Experimental results

- MgO (Fm-3m): Volume thermal expansion coefficient of rock-salt MgO compressed to 169 GPa (the value itself, not a change), as the mean from 300 K to 3081 K. It comes from the measured shock density and temperature, set against a 300 K isotherm extrapolated from ultrasonic data. The uncertainty is 3.1e-6 1/K: value (lab-measured) 10.4 1e-6 1/K
- MgO (Fm-3m): Volume thermal expansion coefficient of rock-salt MgO compressed to 182 GPa (the value itself, not a change), as the mean from 300 K to 3280 K. It comes from the measured shock density and temperature, set against a 300 K isotherm extrapolated from ultrasonic data. The uncertainty is 3.2e-6 1/K: value (lab-measured) 11 1e-6 1/K
- ZnSe (P63mc, polycrystal, 298 K): Linear thermal expansion coefficient at 25 °C of ZnSe in the cubic zinc-blende structure (that phase's own value, not a difference from wurtzite; positive means expansion on heating): value (lab-measured) 7.79 1e-6 1/K
- Ti (P63/mmc, polycrystal, in the basal plane, 300 K): Linear thermal expansion coefficient along the a axis of omega-Ti (P6/mmm) at 300 K and ambient pressure; hcp alpha-Ti measured in the same way has 9.37e-6 1/K, so the change from hcp to omega lowers it: value (lab-measured) 8.44 1e-6 1/K
- Mn3GaN (Pm-3m): Thermal expansion coefficient within the negative-thermal-expansion window of undoped Mn3GaN (x = 0, the reference of the series Mn3Ga1-xFexN); negative means contraction on heating: value (lab-measured) -232.57 1e-6 1/K
- TiO2 (I41/amd, powder, along c, 298.15 K): Linear thermal expansion coefficient along the c axis at 298.15 K after the change from anatase to rutile: rutile's own value, against 8.4283e-6 1/K for anatase in the same study (positive is expansion on heating): value (lab-measured) 9.3663 1e-6 1/K
- SiC (F-43m, 6-layer polytype, in the basal plane, 300 K): Linear thermal expansion coefficient in the basal plane at 300 K of SiC with hexagonal 6H (P63mc) instead of zinc-blende stacking (the hexagonal phase's own value, not a difference): value (lab-measured) 2.253 1e-6 1/K
- Ti (P63/mmc, polycrystal, along c, 300 K): Linear thermal expansion coefficient along c of Ti after the change from hcp to the omega phase (P6/mmm), at 300 K and ambient pressure (hcp Ti from the same stock: 6.51e-6 1/K along c): value (lab-measured) 8.25 1e-6 1/K